Measured properties

Task: give the experimental result for Ni0.85Fe0.15O (R-3m, film, optical transmittance).
Answer: band gap 3.6 eV

Q: What band gap has been measured for ZnO (P63mc, powder, photoluminescence, 300 K)?
A: 3.3 eV.

Task: give the experimental result for Al0.74Y0.26N (P63mc, optical transmission).
Answer: band gap 4.3 eV

Task: give the experimental result for P (Cmce, orthorhombic layered black phosphorus, electrical measurements (earlier work)).
Answer: band gap 0.3 eV

Q: What band gap has been measured for Ni0.54Mg0.46O (Fm-3m, film)?
A: 4.4 eV.

Task: give the experimental result for Sn0.72Ge0.28Se (Pnma, nanostructure, diffuse reflectance).
Answer: band gap 0.9 eV

Task: give the experimental result for Cu2Ga2.4ZnS5.6 (I-42d, diffuse reflectance absorption edge).
Answer: band gap 2.3 eV

Q: What band gap has been measured for KI (Fm-3m, film, rocksalt, UV transmission (optical density))?
A: 6.1 eV.

Q: What band gap has been measured for KCl (Fm-3m)?
A: 8.7 eV.

Task: give the experimental result for Ga2AsP (F-43m, 300 K).
Answer: band gap 2.0 eV

Q: What band gap has been measured for Bi1.5In0.5Se3 (R-3m, optical)?
A: 0.6 eV.

Q: What band gap has been measured for Al0.23In0.02Ga0.75N (P63mc, room-temperature ellipsometry, in the basal plane)?
A: 3.7 eV.

Q: What band gap has been measured for Ga2O3 (R-3c, film, corundum (alpha))?
A: 5.3 eV.

Task: give the experimental result for ZnS (F-43m, film, Tauc plot of transmittance).
Answer: band gap 3.7 eV

Q: What band gap has been measured for Ga1.894Ti0.106O3 (R-3c, film, UV-vis transmittance)?
A: 4.8 eV.

Q: What band gap has been measured for CsCa2Nb3O10 (Pna21, powder, diffuse reflectance)?
A: 3.6 eV.